The band gap of MgEr2S4 is around 2.38 eV. Another example is Tl3Bi3(PS4)4, with a band gap of 1.88 eV.